CuInS0.8Se1.2 is a semiconductor whose band gap is about 1.09 eV. For indium sulphide (In2S3), E_g = 2.0 eV. The band gap in Mg2SnS4 amounts to 2.05 eV. Ga4SnS7 is known to have a band gap of 3.1 eV.